{"formula": "ZnO (Fm-3m, film): Cd fraction x in sputtered CdxZn1-xO films above which rock salt, not wurtzite, is the structure at ambient pressure. Replacing Zn by Cd stabilises rock salt relative to wurtzite, and the transition pressure falls steadily as x rises towards this value", "source": "experimental", "value [Cd fraction of cation sites]": 0.67}